Energy gap
- PrPt₃Si: 0 eV
- ThIrSi: 0 eV
- Mg₂SiO₄: 8.7 eV
- Al₂(FeSi)₃: 0.18 eV
- YbCu₂Si₂: 0 eV
- B₆Si: 0.5 eV
- HfSi₂: 0 eV
- Ta₂Si: 0 eV
- Ba₂Si₅N₈: 4.43 eV
- CeRuSiH: 0 eV